Some typical values of the bandgap are 3.0 eV for ThNF and 2.2 eV for CsTaN2.